For AuTl₂, the forbidden gap is zero. TlFeTe₂ has a forbidden gap of approximately 0.42 eV. With a forbidden gap of around 1.51 eV, Tl₄Sn₅S₁₂ is a semiconductor. The accepted value for the forbidden gap of TlDyP₂Se₆ is 2.03 eV.